Band gap
- BiI: 0.14 eV
- Hg3AsSe4I: 2.13 eV
- K2PtI6: 1.36 eV
- PbI2: 2.32 eV
- CuI: 3.0 eV
- Sn2SbS1.5Se0.5I3: 1.55 eV
- Cd2P3I: 1.74 eV
- BaNbO(IO3)5: 3.64 eV
- TeI (α): 1.32 eV
- C22H18NPCuI: 2.3 eV